Values from experiment

EuMnO3 (Pnma, at room temperature, by x-ray diffraction under pressure, on a powder) | measured | pressure derivative of the bulk modulus 4.4
FeSb2 (Pnnm, give or take 1, by high-pressure x-ray diffraction, on a powder) | measured | pressure derivative of the bulk modulus 5
LaCrSb3 (Pbcm, at 300 K, by x-ray diffraction under pressure, on a powder) | measured | pressure derivative of the bulk modulus 3.85
FeB4 (Pnnm, at room temperature, by x-ray diffraction under pressure, on a single crystal) | measured | pressure derivative of the bulk modulus 3.5
ZnS (F-43m) | measured | pressure derivative of the bulk modulus 4.4
TiTe2 (P-3m1, by x-ray diffraction under pressure, on a polycrystal) | measured | pressure derivative of the bulk modulus 7.19
EuCoGe3 (I4mm, at room temperature, by x-ray diffraction under pressure, on a powder) | measured | pressure derivative of the bulk modulus 5.58
CeRhIn5 (P4/mmm, at 295 K, by high-pressure x-ray diffraction, on a powder) | measured | pressure derivative of the bulk modulus 5.6
Cd2Os2O7 (Fd-3m, at 4 K, by x-ray diffraction under pressure, on a single crystal) | measured | pressure derivative of the bulk modulus 4.2
CeCoIn5 (P4/mmm, at 295 K, by high-pressure x-ray diffraction, on a powder) | measured | pressure derivative of the bulk modulus 3.94
Cr (Im-3m, in a third-order Birch–Murnaghan fit, at room temperature, by x-ray diffraction under pressure, on a powder) | measured | pressure derivative of the bulk modulus 4.74
Au (Fm-3m, with the bulk modulus fixed at 167 GPa, by x-ray diffraction under pressure) | measured | pressure derivative of the bulk modulus 5.9